Measured properties

## Co2VGa (Fm-3m, in size, the intrinsic part, from 60 to 300 K, from scaling of the Hall resistivity, on a polycrystal)
Measured results
anomalous hall conductivity: 56.6 S/cm

## MnBi (P63/mmc, in size, the intrinsic part, with the magnetisation along a, above 90 K, by scaling of the Hall resistivity, on a single crystal)
Measured results
anomalous hall conductivity: 450 S/cm

## Co2VGa (Fm-3m, in size, the intrinsic part, with the magnetisation along [001], from 2 to 250 K, from the anomalous Hall resistivity's scaling, on a single crystal)
Measured results
anomalous hall conductivity: 95 S/cm